BaHf0.176Zr0.824S3 has a gap of 1.88 eV.

It takes approximately 1.6 eV to lift an electron across the gap of Zr3N4 (I-43d).

Ba2ZrTiO6 (E_g = 3.3 eV) is a wide-gap material.

The gap of Bi2Zr2O7 is 2.27 eV.

Li0.02Mg0.99Zr0.99N2 is known to have a gap of 2.0 eV.

For ZrB, the gap is zero.

BaZrO3 is characterized by a gap of around 5.3 eV.

For BaZr0.999Bi0.001O3, E_g = 4.9 eV.

The gap of Zr3Au is 0 eV, as it is metallic.

Take the gap of ZrSnS3 to be 1.16 eV.